Laboratory data

Measurements on H6C3O (P21/c, 295 K) yield a unit cell of 8.25 Å³ per atom.
Measurements on NH9FeC2P2O7 (P-1, 293 K) yield a unit cell of 9.15 Å³ per atom.
By experiment, one obtains for Mg2H4Ru (Cmcm) a unit cell of a = 6.971 Å, b = 8.37 Å, c = 4.8 Å, 10.00 Å³ per atom.
By experiment, one obtains for C5N4 (R3c) a unit cell of a = 9.062 Å, c = 11.625 Å.